| Material | Eg (eV) |
|---|---|
| YGe | 0 |
| YAl₃(BO₃)₄ | 7.5 |
| Ir₄Si₁₀Y₅ | 0 |
| YPdBi | 0.1 |